Reported measurements

In the laboratory, Na5NpO6 (C2/m, 298 K) shows a unit cell of 13.07 Å³ per atom. According to lab measurements, AgCoF3 (Pm-3m, powder) has a unit cell of a = 3.983 Å. In the laboratory, Mn3Ga (I4/mmm, powder, 300 K) shows a unit cell of a = 3.909 Å, c = 7.098 Å. In the laboratory, Mg0.75Zn0.25Al2O4 (Fd-3m) shows a unit cell of a = 8.07 Å.